{"formula": "Hf3N4 (I-43d, powder)", "source": "experimental", "unit cell": "a = 6.702 Å"}
{"formula": "C4H6N6O3 (C2/c, 100 K)", "source": "experimental", "unit cell": "a = 12.844 Å, b = 8.919 Å, c = 6.988 Å"}
{"formula": "WO3 (P63/mcm, powder)", "source": "experimental", "unit cell": "a = 7.324 Å, c = 7.663 Å"}
{"formula": "PrSi (Pnma, powder)", "source": "experimental", "unit cell": "a = 8.243 Å, b = 3.941 Å, c = 5.918 Å"}
{"formula": "C15H16Cl2HgN4O (P-1, 293 K)", "source": "experimental", "unit cell": "11.52 Å³ per atom"}
{"formula": "Rb4Br2O (I4/mmm)", "source": "experimental", "unit cell": "a = 5.444 Å, c = 17.25 Å, 36.52 Å³ per atom"}
{"formula": "Zn2PtO4 (Fd-3m)", "source": "experimental", "unit cell": "a = 8.55 Å"}
{"formula": "GdRuAsO (P4/nmm, powder, ZrCuSiAs type, tetragonal, 300 K)", "source": "experimental", "unit cell": "a = 4.036 Å, c = 8.124 Å"}
{"formula": "BaSnO3 (Pm-3m, cubic perovskite)", "source": "experimental", "unit cell": "a = 4.115 Å"}
{"formula": "Sr4Mn3Cl2O8 (I4/mmm)", "source": "experimental", "unit cell": "a = 3.862 Å, c = 32.28 Å, 14.16 Å³ per atom"}
{"formula": "CuH6C6BrNO4 (P21/c, 173 K)", "source": "experimental", "unit cell": "11.38 Å³ per atom"}
{"formula": "Ga2H12C3Se7N2 (P21, 293 K)", "source": "experimental", "unit cell": "14.55 Å³ per atom"}